Mg2Ge0.2Si0.8 has a bandgap of 0.79 eV.

CdSiP2's bandgap is about 2.2 eV.